AlNiU
Band gap: 0 eV

americium
Band gap: 0 eV

argon
Band gap: 14.2 eV

RuPAs
Band gap: 0.8 eV

Ba2Ti2Fe2As4O
Band gap: 0 eV

As0.7P0.3
Band gap: 0.28 eV